Gd₂FeSbO₇ is a semiconductor with a bandgap of around 2.15 eV. The bandgap of ErPdSb is 0.28 eV. RuSb₂Te (E_g = 1.2 eV) is a semiconductor. Take the bandgap of indium(III) antimonide to be 0.17 eV. Gallium antimonide (GaSb) has a 0.7 eV bandgap. Cs3Sb1.48Bi0.52Cl9 has a bandgap of 2.83 eV. Take the bandgap of Sb₄Cl₂O₅ to be 3.4 eV. Another example is ScPdSb, with a bandgap of approximately 0.23 eV. Pb₇Sb₈S₁₉ is a semiconductor. Its bandgap is approximately 1.4 eV. The bandgap of Cs₂Sb₂Sn₃S₁₀ is 2.34 eV.